CaSnN2 is known to have a gap of around 2.3 eV. SnC2(SN)2 is known to have a gap of 3.37 eV. Cs2SnCl2.57Br3.43 has a wider gap (3.51 eV) than SrHgSnS4 (2.72 eV).